Band gap
- Hg7InS6Cl5: 2.54 eV
- CsPbBr1.8Cl1.2: 2.53 eV
- Bi4Cl3IO4: 2.24 eV
- cesium nickel chloride (CsNiCl3): 3.51 eV